Values from experiment

composition	value (measured) [muB]
Al(FeB)2 (Cmmm, powder, 2 K): Saturation moment at 2 K per transition-metal atom (Fe/Mn average) with Mn on 9.6% of the Fe sites; 1.19 muB without Mn	1.18
Mn3Pt (Pm-3m): Ordered moment per Mn atom in the triangular (120°) antiferromagnetic D phase just below its first-order transition to the collinear F phase at about 400 K (not the low-temperature value)	2.2
SrFeO3 (Pm-3m, 2 K): Ordered magnetic moment per Fe atom in the zero-field helical state of cubic SrFeO3 (propagation vector along [111]) at 2 K	2.96
Mn3SnC (Pm-3m, powder, 6 K): Ordered moment per Mn atom on the two of three Mn sites that are antiferromagnetic (square arrangement in the (001) plane), in the non-collinear ferrimagnetic ground state with k = (1/2,1/2,0), at 6 K (uncertainty 0.1 muB)	2.3